Ge0.914Sn0.086 and Cs2SnI5.28Cl0.72 have band gaps of 0.59 and 1.38 eV, respectively. The band gap in CsSn0.28Ge0.72Br3 amounts to about 2.3 eV. Going from Ge0.946Sn0.054 to Sn3N4, the band gap rises from 0.61 eV to 1.55 eV. Cs2SnGeBr6 has a 1.9 eV band gap. LaNiSn is a metallic conductor, and has no band gap. Going from Pb0.94Sn0.06Se0.94Te0.06 to BaSnO3, the band gap rises from 0.16 eV to 3.1 eV. Ba8Sn4S15 is a semiconductor with a band gap of 2.31 eV.